Measured properties

formula & method & unit cell \\
\hline
Zr3GeO8 (I-42m) & experiment & a = 5 Å, c = 10.45 Å, 10.9 Å³ per atom \\
MnRhBi3 (Cmmm, powder, orthorhombic layered, 293 K) & experiment & a = 8.85 Å, b = 13.67 Å, c = 4.13 Å \\
KCdF3 (Pnma) & experiment & a = 6.1 Å, b = 8.66 Å, c = 6.1 Å, 16.1 Å³ per atom \\
KH3C2S3 (P21/c, 200 K) & experiment & 18.0 Å³ per atom \\
Tl2Fe3S4 (Ibam) & experiment & a = 5.4 Å, b = 10.59 Å, c = 13.31 Å, 21.1 Å³ per atom \\
K3HS2O8 (C2/c, 293 K) & experiment & 14.3 Å³ per atom \\
Zn4InFeO7 (P63/mmc) & experiment & c = 33.03 Å \\
EuZnSi (P63/mmc) & experiment & a = 4.3 Å, c = 8.62 Å, 23.0 Å³ per atom \\